CaMg1.42Zn0.58N2's gap is 2.8 eV.

Magnesium silicon arsenide (MgSiAs2) has a gap of approximately 1.83 eV.

The gap is 4.0 eV in BaMg3SiN4, against 0.75 eV in Mg2Ge0.4Si0.6.